| Compound | Band gap (eV) |
|---|---|
| tritin tetroxide (Sn3O4) | 2.9 |
| Ag2Nb4O11 | 3.1 |
| SrSn(PO4)2 | 3.76 |
| bismuth silicon oxide | 3.25 |
| KBa2Ta3O10 | 3.5 |
| Bi3Re3O11 | 0 |